Table 5. Gap of some solids
Material	E_g (eV)
Ba5In4Te4S7	2.13
NaInS2	2.3